Reported measurements

Q: What unit cell has been measured for CaTi4Cu3O12 (Im-3)?
A: a = 7.39 Å, 10.1 Å³ per atom.

Q: What unit cell has been measured for Ca0.8La0.2Ti0.8Fe0.2O3 (Pnma)?
A: a = 5.46 Å, b = 7.69 Å, c = 5.42 Å.